Band-gap energy
- CsCu2Br3: 3.89 eV
- CuPb13Sb7S24: 1.44 eV
- Cu7GeSe5I: 1.37 eV
- KCuCe2S6: 1.8 eV
- CuBaSiTe3: 1.65 eV
- Cu2.09Zn1.06Ge0.95Se4: 1.31 eV
- K2Cu2Sn2Se6: 1.04 eV
- Cu0.675Ga0.62Ge0.365S2: 2.24 eV
- Cu2OSeO3: 2.5 eV
- Cu0.9Ni0.1: 0 eV